ThGa4Co has a forbidden gap of 0 eV. It is a metal. CoAs2's forbidden gap is 0.35 eV.